Table 1. Band gap of some solids
Material	E_g (eV)
CeRu₄P₁₂	0.08
RuGe	0.15
RuGa₂	0.42
PuRu₂	0
NbRu₃	0
RuO₂	0
RuS1.90	1.25
RuSi0.5Ge0.5	0.2
URu₂Si₂	0
BaRu₂As₂	0